SrPd3O4's gap is 0.22 eV.

How wide is the gap in Pr4Se3O4? It's 1.87 eV.

The gap in SmInO3 amounts to around 4.12 eV.

SrTa2O6 (orthorhombic) is a wide-gap material with a gap of 4.4 eV.

The conduction band of K3GeS3(OH)(H2O) lies 3.7 eV above its valence band.

For Sn3O4, the gap is 2.9 eV.

For ErCrO3, E_g = 3.28 eV.

The accepted value for the gap of Ti0.995Cu0.005O2 is 3.17 eV.

For SrLa2Ti3O10, E_g = 3.14 eV.

Bi4BrI3O4's gap is approximately 1.78 eV.